For NaAg2, the band gap is zero.

AgNbO3 (Eg = 2.8 eV) is a semiconductor.

Ag2BiO3 has a band gap of about 1.25 eV.

What is the band gap of Ag2ZnSiS4? It is approximately 3.28 eV.

The accepted value for the band gap of AgGaSe2 is 1.8 eV.

What is the band gap of ErAgGe? It has none, as it is a metal.